| Compound | Band gap (eV) |
|---|---|
| BaTi2O5 | 3.4 |
| Ca2Nb2O7 | 4.3 |
| Ba2Mg(BO2)6 | 6.97 |
| KClO4 | 6.0 |